CuH3C4IN is a semiconductor with a band gap of 2.28 eV.

Take the band gap of cesium tellurium iodide to be 1.5 eV.

Tin diiodide (Eg = 2.4 eV) is a semiconductor.

Cs2Sn2Br3I3's band gap is around 1.56 eV.